| Crystal | Forbidden gap (eV) |
|---|---|
| Bi₂YO₄Cl | 2.5 |
| Bi₄Br₃IO₄ | 2.02 |
| Hg₄BiS₂Cl₅ | 2.52 |
| BiSCl | 1.89 |